[lab-measured] NiMoO4 (C2/m, 295 K): initial pressure coefficient of the direct band gap: value = -25 meV/GPa
[lab-measured] NiWO4 (P2/c, powder): Pressure coefficient of the acceptor activation energy in undoped p-type NiWO4, from the Hall hole concentration up to 10 GPa (negative: the level gets shallower under compression). The authors ascribe the acceptors to a small, unmeasured concentration of Ni vacancies, as a hypothesis only; the defect was not identified directly: value = -3.6 meV/GPa
[lab-measured] NdVO4 (I41/amd, zircon): direct gap, zircon phase (approximate): value = 9 meV/GPa
[lab-measured] Ag2CrO4 (Pnma, 295 K): pressure coefficient of the band gap: value = -30 meV/GPa
[lab-measured] WS2 (P-6m2, film, 3 layers, 295 K): Pressure coefficient dE/dP of the direct A exciton (not the indirect gap) of trilayer WS2 adhering to sapphire, hydrostatic pressure up to about 1.7 GPa; positive means the energy rises under pressure (the stiff substrate sets the in-plane compression): value = 8.5 meV/GPa
[lab-measured] WS2 (P63/mmc, bulk layered crystal, 300 K): A exciton transition, direct at K, hydrostatic pressure: value = 24 meV/GPa
[lab-measured] ZnO (P63mc): Hydrostatic pressure coefficient dEg/dP of the fundamental band gap (A valence band to conduction band) of wurtzite ZnO; positive means the gap widens under compression: value = 24.7 meV/GPa
[lab-measured] WS2 (P-6m2, film, 1 layer, 295 K): Pressure coefficient dE/dP of the A-exciton photoluminescence peak of monolayer WS2 adhering to silica glass, under hydrostatic pressure (uncertainty 30); positive means the energy rises under pressure (the soft substrate enlarges the in-plane compression): value = 133 meV/GPa